Sn2SbS1.8Se0.2I3 is a semiconductor. Its energy gap is approximately 1.6 eV.

Another example is Pb0.97Ge0.03Se, with an energy gap of approximately 0.25 eV.

Another example is GaTe0.6Se0.4, with an energy gap of approximately 1.78 eV.

It takes about 1.87 eV to lift an electron across the energy gap of CuGaS0.5Se1.5.

Ga0.6In1.4Se3 possesses an energy gap of approximately 2.09 eV.

GaV4Se8 (E_g = 0.17 eV) is a narrow-gap material.

CuGa0.75In0.25Se2's energy gap is around 1.46 eV.

For SnZr0.58Ti0.42Se3, the energy gap is about 0.78 eV.

The conduction band of Sr3Ge2O4Se3 lies 2.96 eV above its valence band.

The conduction band of AgIn5Se8 lies approximately 1.1 eV above its valence band.